Zn(CN)2 (Pn-3m, powder, cubic, head-to-tail disordered cyanide, 300 K) was studied experimentally, and its bulk modulus equals 33.4 GPa.
NdCoAsO (P4/nmm, powder, 300 K) was studied experimentally, and its bulk modulus equals 111.2 GPa.
CoCu2SnS3Se (I-42m, 97% dense, 295 K) was studied experimentally, and its bulk modulus equals 58.8 GPa.
As measured, In2Se3 (R3m, 3-layer polytype, powder) is found to have a bulk modulus of 40 GPa.
AlF3 (R-3c, powder, 295 K) was studied experimentally, and its bulk modulus equals 53.06 GPa.
MgFe2O4 (Fd-3m) was studied experimentally, and its bulk modulus equals 176.3 GPa.
GdMnO3 (Pnma, powder, orthorhombic perovskite) was studied experimentally, and its bulk modulus equals 170 GPa.
RuO2 (P42/mnm) was studied experimentally, and its bulk modulus equals 270 GPa.
W (Im-3m, polycrystal) was studied experimentally, and its bulk modulus equals 314.5 GPa.
As measured, NbS2 (R3m, 3-layer polytype, powder) is found to have a bulk modulus of 57 GPa.
ReB2 (P63/mmc, powder, hexagonal ReB2) was studied experimentally, and its bulk modulus equals 360 GPa.
As measured, MnPt(CN)6 (Fm-3m, powder) is found to have a bulk modulus of 33 GPa.